Measured properties

composition	unit cell (measured)
Zn0.1542Cd0.8458S (P63mc)	a = 4.09 Å, c = 6.64 Å
SrSi2Au2 (I4/mmm)	a = 4.37 Å, c = 10.14 Å, 19.36 Å³ per atom
LiCoPO4 (Pnma)	a = 10.2 Å, b = 5.92 Å, c = 4.7 Å
InH18C6S3Cl3O3 (P-1, 90 K)	11.96 Å³ per atom
Ag2NiO2 (R-3m, powder, layered rhombohedral)	a = 2.919 Å, c = 24.031 Å
BiCu3Cr4O12 (Im-3)	a = 7.303 Å
Cs2MnP4O12 (P21/c)	15.71 Å³ per atom
Ni0.75Ti0.75Ta1.5O6 (P42/mnm)	a = 4.695 Å, c = 9.083 Å
FeCoNiPt (Fm-3m)	a = 3.686 Å
SrLuCuS3 (Cmcm, powder)	a = 3.911 Å, b = 12.95 Å, c = 10.021 Å
TlAsH2F10 (P21/c, 200 K)	12.52 Å³ per atom
Ba2YCu3O7 (Pmmm)	a = 3.812 Å, b = 3.881 Å, c = 11.63 Å, 13.24 Å³ per atom
Cr2NiS4 (C2/m, powder, 286 K)	b = 3.407 Å
C14H14CdCl2N2O (P-1, 293 K)	11.64 Å³ per atom
Ba3InSe4Cl (I4/mcm, 153 K)	a = 8.536 Å, c = 15.015 Å, 30.39 Å³ per atom
Mg0.3Ni0.7Fe2O4 (Fd-3m, 300 K)	a = 8.333 Å
H5C5IBrN (Pca21, 85 K)	a = 14.289 Å, b = 4.83 Å, c = 10.955 Å, 14.54 Å³ per atom
WO2.59F0.41 (Pm-3m)	a = 3.812 Å
KPb2C2O6F (P63/mmc, 296 K)	a = 5.3 Å, c = 13.93 Å, 14.12 Å³ per atom
Rb3Au7 (Cmmm)	a = 5.579 Å, b = 13.267 Å, c = 7.265 Å, 26.89 Å³ per atom
Ba2LaCu3O7 (Pmmm, powder)	a = 3.897 Å, b = 3.934 Å, c = 11.791 Å
Ba3SnSb2Se8 (Pnma, orthorhombic Sr3GeSb2Se8-type, Pnma setting, 273 K)	a = 12.715 Å, b = 4.551 Å, c = 29.66 Å
CuN4S4Cl2 (Pnma)	a = 18.832 Å, b = 6.586 Å, c = 6.683 Å, 18.84 Å³ per atom
MnP4 (P-1)	14.60 Å³ per atom
LuZrSb (I4/mmm, powder)	a = 4.178 Å
Cr2CuS4 (Fd-3m)	a = 9.81 Å, 16.86 Å³ per atom
SiO2 (P3221)	a = 4.913 Å, c = 5.405 Å, 12.56 Å³ per atom
Nd2ClCN3 (Cmmm, powder)	a = 13.192 Å, b = 9.4 Å, c = 3.84 Å
H3C6SeSN2Cl (P21/c, 293 K)	14.27 Å³ per atom
YbB4 (P4/mbm)	a = 7.064 Å, c = 3.989 Å
FeV2Se4 (C2/m)	c = 6.189 Å
NaTiSi2O6 (C2/c)	10.91 Å³ per atom